MnCu₂GeSe₄ (Eg = 1.48 eV) is a semiconductor. UFe₂Ge₂ has a band gap of 0 eV. It is a metal. K₃GeS₃(OH)(H₂O) exhibits a band gap of 3.7 eV. The band gap of Pb₅Ge₃O₁₁ is 3.2 eV. The valence and conduction bands of Ge0.825Sn0.175 are separated by about 0.38 eV. For Gd1.05Sc0.95Se3, the band gap is around 1.2 eV. Consider GdCrO₃, which has a band gap of approximately 3.21 eV. What is the band gap of GdPdBi? It is about 0.08 eV. Gd is a metallic conductor, and has no band gap. How wide is the band gap in Gd₂Ti₂O₇? It's 3.5 eV.